Experimental results

- W18O49 (P2/m): unit cell (measured) a = 18.334 Å, b = 3.786 Å, c = 14.044 Å
- CuGaSe2 (I-42d): unit cell (measured) a = 5.618 Å
- La0.70Y0.30H2 (Fm-3m): unit cell (measured) a = 5.573 Å
- CaFeF5 (P21/c): unit cell (measured) 14.11 Å³ per atom
- Nd2TeO6 (P212121, 293 K): unit cell (measured) a = 5.416 Å, b = 9.298 Å, c = 10.206 Å, 14.28 Å³ per atom
- BaTiB2O6 (R-3): unit cell (measured) a = 5.021 Å, c = 16.384 Å, 11.92 Å³ per atom
- K2FeGe3Se8 (P21, 153 K): unit cell (measured) 28.22 Å³ per atom
- Mn3PtN (Pm-3m, 295 K): unit cell (measured) a = 3.972 Å
- NiCoB (I4/mcm, nanostructure, 293 K): unit cell (measured) a = 5.006 Å, c = 4.216 Å
- C13H9NSe (P212121, 163 K): unit cell (measured) a = 5.888 Å, b = 8.761 Å, c = 20.308 Å, 10.91 Å³ per atom
- Ti0.75Hf0.25Ni1.01Sn (F-43m, half-Heusler cubic): unit cell (measured) a = 5.974 Å
- CaCO3 (Pnma): unit cell (measured) a = 7.158 Å, b = 8.476 Å, c = 4.129 Å, 12.53 Å³ per atom
- Na5Tb(WO4)4 (I41/a, 300 K): unit cell (measured) a = 11.469 Å, c = 11.379 Å
- Sn0.8988Sb0.1012O2 (P42/mnm, nanostructure): unit cell (measured) a = 4.739 Å, c = 3.188 Å
- ZnSe (P63mc): unit cell (measured) a = 3.98 Å, c = 6.53 Å, 22.39 Å³ per atom
- CeMnSbO (P4/nmm, ZrCuSiAs type, tetragonal, 300 K): unit cell (measured) a = 4.208 Å, c = 9.507 Å
- BaC2O5N4H6 (P21/c, 200 K): unit cell (measured) 10.72 Å³ per atom
- C13H19Cl2N5O3PtS (P21/c, 173 K): unit cell (measured) a = 9.474 Å, b = 7.181 Å, c = 27.937 Å
- Ca2GeO4 (Pnma, powder, olivine, Pnma setting, 300 K): unit cell (measured) a = 11.404 Å, b = 6.794 Å, c = 5.242 Å
- Fe0.05Co0.02Ni0.93As1.01Sb0.01S0.98 (Pca21): unit cell (measured) a = 5.685 Å, b = 5.685 Å, c = 5.685 Å
- Li (Fm-3m, polycrystal, 77 K): unit cell (measured) a = 4.41 Å
- C10H14O4Pt (P-1, 200 K): unit cell (measured) 9.54 Å³ per atom
- Zr2Fe (I4/mcm, powder): unit cell (measured) a = 6.369 Å, c = 5.591 Å
- Ca2MgV10H32O44 (C2/m): unit cell (measured) 10.25 Å³ per atom
- HfNi5B2O10 (Pnma): unit cell (measured) a = 9.328 Å, b = 6.12 Å, c = 12.334 Å, 9.78 Å³ per atom
- P2Pt (Pa-3): unit cell (measured) a = 5.696 Å, 15.40 Å³ per atom
- NdAgAs2 (Pnma, powder): unit cell (measured) c = 4.047 Å
- La2Te3MoO12 (Pnma, 293 K): unit cell (measured) a = 7.315 Å, b = 11.711 Å, c = 13.602 Å, 16.18 Å³ per atom
- SmNiSn (Pnma, polycrystal): unit cell (measured) c = 7.68 Å
- NaCdSbS3 (C2/c): unit cell (measured) a = 8.133 Å, b = 8.13 Å, c = 17.26 Å
- Cs2HgPdCl6 (I4/mmm): unit cell (measured) a = 7.432 Å, c = 10.874 Å, 30.03 Å³ per atom
- VFeO4 (P2/c): unit cell (measured) a = 4.511 Å, b = 5.527 Å, c = 4.851 Å